P2O5 (R3c) | measured | unit cell a = 10.23 Å, c = 13.53 Å, 14.6 Å³ per atom